CuFe2Ge2 is a metal, with no band gap.

Going from K2FeGe3Se8 to Fe2B2O5, the band gap rises from 1.95 eV to 3.6 eV.

FeP4 is a narrow-gap material with a band gap of around 0.32 eV.